Experimental results

AlH3 (R-3c): Zero-pressure bulk modulus K0 = -V dP/dV of alpha-AlH3, from an equation-of-state fit to the measured cell volume against pressure | lab-measured | value 42.3 GPa
Si3N4 (Fd-3m, powder): Volume compression of spinel Si3N4 under hydrostatic pressure, given as the zero-pressure bulk modulus B0 = -V dP/dV (positive: the cell shrinks), from a Birch fit to room-temperature volumes below 20 GPa with B0' free (fitted 2.3); uncertainty 11 GPa | lab-measured | value 317 GPa
Fe (Im-3m, 300 K): Elastic constant C11 of iron after the change from bcc to hcp (epsilon), under 24 GPa of pressure at 300 K; the value for the hcp phase itself, not a difference | lab-measured | value 515 GPa
Na2S (Fm-3m, powder): Approximate pressure at which Na2S (Fm-3m at ambient pressure) transforms from its anticotunnite phase (Pnma) to the hexagonal Ni2In-type phase (P63/mmc) on compression at room temperature; P63/mmc is the phase on the high-pressure side | lab-measured | value 16 GPa
Zn3P2 (P42/nmc): Approximate pressure at which Zn3P2 turns from semiconductor to metal on compression; it coincides with the onset of the structural transition out of the tetragonal phase, so it is not a gap closure within that phase | lab-measured | value 11 GPa
LuH2 (Fm-3m): Pressure up to which lightly nitrogen-doped cubic LuH2 showed no structural phase transition on compression, by Raman spectroscopy (the highest pressure reached, so a lower bound on its stability range and not a transition pressure) | lab-measured | value 13.7 GPa
HgS (P3121, powder): Lower pressure boundary of the cinnabar-to-rocksalt transition of HgS, as the 0 degC intercept of a linear fit over 300-623 K; the boundary falls by 0.014 GPa per degC of heating | lab-measured | value 15.54 GPa
B (R-3m, powder): Zero-pressure isothermal bulk modulus describing how the cell volume of beta-rhombohedral boron (R-105, not the alpha form) shrinks under pressure up to 30.7 GPa (fit with K' = 4.3); the hexagonal a axis is less compressible than c | lab-measured | value 205 GPa